Take the energy gap of KSr₄B₃O₉ to be 3.91 eV. RuB₂ is a metal, with no energy gap. Zn₄B₆O₁₂Se is a wide-gap material with an energy gap of 4.42 eV. CeIr₂B₂ is metallic, so its energy gap is 0 eV. The valence and conduction bands of B₂O₃ are separated by 9.0 eV. Take the energy gap of Ba₂Ca(BO₂)₆ to be 6.97 eV. The conduction band of BaAl₂B₂O₇ lies 6.19 eV above its valence band. YB₄ is metallic, so its energy gap is 0 eV. TiB is metallic, so its energy gap is 0 eV. TbB₁₂ has an energy gap of 0 eV. It is a metal.